| Material | Eg (eV) |
|---|---|
| CuGaS0.5Se1.5 | 1.87 |
| Ag2S (monoclinic) | 1.0 |